CaMg1.42Zn0.58N2 exhibits a forbidden gap of around 2.8 eV.

Ca5Sb2(NH)2 is characterized by a forbidden gap of 1.88 eV.

With a forbidden gap of 3.79 eV, ThNCl is a wide-gap material.

Another example is LaTaO2N, with a forbidden gap of 1.9 eV.

Na2FeH4C5(N2O)3 is known to have a forbidden gap of around 2.45 eV.

Take the forbidden gap of C28H20F4N6 to be 0.81 eV.

SrTaO2N's forbidden gap is about 2.1 eV.

What is the forbidden gap of C16H22Br6F2N2Sn? It is around 2.58 eV.

NaH4C3N3O4 is known to have a forbidden gap of approximately 5.06 eV.

What is the forbidden gap of Mo2N? It has none, as it is a metal.